Some typical values of the bandgap are 0.17 eV for As0.72P0.28, 0.7 eV for In3As2P, 0.34 eV for CoP2, 2.3 eV for SnP2S6, 1.35 eV for Cu3PSe4 and 3.0 eV for K4GeP4S12.